Table 5. Bandgap of some solids
Material	E_g (eV)
silver bismuth selenide (AgBiSe2)	0.6
AgAl0.2Ga0.8O2	2.31